URu4B4 is a metallic conductor, and has no gap. ScRuSi is a metal, with no gap. Take the gap of RuS1.92 to be around 1.29 eV. B4Ru4Y has a gap of 0 eV. It is a metal. LaRu2P2 has a gap of 0 eV. It is a metal. Rhodium monophosphide is a metal, with no gap. The gap in lanthanum rhodium oxide (LaRhO3) amounts to 1.6 eV. Rhodium diselenide's gap is about 0.6 eV. For RhAsS, the gap is approximately 1.2 eV. What is the gap of EuRhIn? It has none, as it is a metal.